Some typical values of the band gap are 2.2 eV for Al5C3N and 3.72 eV for Li0.9Zn0.1Ge1.9Ga0.1N3.